Bandgap
- Bi(SbTe2)3: 0.17 eV
- Co(SbO3)2: 1.82 eV